| composition | unit cell, experimental |
|---|---|
| Mg2SiNi3 (R-3m) | a = 5 Å, c = 11.09 Å |